CoTeO₄
Band gap: 2.42 eV

ScCuCa0.03O2
Band gap: 3.9 eV

La₅Cu₆O₄S₇
Band gap: 2.0 eV

Fe(IO₃)₃
Band gap: 2.1 eV